Going from Rb4CuSb2Cl12 to CuSe3Br, the band gap rises from 0.9 eV to 2.0 eV.

The valence and conduction bands of NbCu3Se4 are separated by around 2.14 eV.

Cu0.75Ag0.2InTe2 is known to have a band gap of 0.93 eV.

What is the band gap of KCu4S2Te? It has none, as it is a metal.

How wide is the band gap in CuInGeSe4? It's about 1.26 eV.

With a band gap of approximately 2.45 eV, Cu2CdSiS4 is a semiconductor.

Cu3SbSe3 has a band gap of approximately 0.95 eV.

The conduction band of GaCuO2 (Pna21) lies 1.47 eV above its valence band.

For BaCuSeF, the band gap is 3.0 eV.